The bandgap in CdI2 amounts to about 3.5 eV.

Eg(Cd2P3I) = 1.74 eV.